Band gap
- GeBi4Te7: 0.21 eV
- La5Ge3: 0 eV
- Ag2GeTe3: 0.25 eV
- CaPd2Ge2: 0 eV
- Tl2CdGeSe4: 1.71 eV
- Li2BaGeSe4: 2.4 eV
- Ge3Bi2Te6: 0.24 eV
- Y2AlGe3: 0 eV
- AgLa3GeS7: 2.5 eV
- LuGe2: 0 eV